Another example is cadmium telluromolybdate, with a band gap of 3.59 eV. What is the band gap of iron orthoniobate (FeNbO₄)? It is 2.05 eV. Strontium pyroniobate is known to have a band gap of 3.9 eV. How wide is the band gap in NaFe(WO₄)₂? It's approximately 2.3 eV.